Table 1. Gap of some solids
Material	$E_g$ (eV)
CrPS₄ (C2)	2.0
CsDyZnS₃	3.84
ZnLu₂S₄	3.7
BS	3.1
Pb3.0SBr2.6I1.5	2.33
GaS0.37Se0.63	2.24
Ba₂SnS₅	2.38
Pb₁₄As₆S₂₃	1.38
HgTlS₂	1.28
V0.3333TiS2	0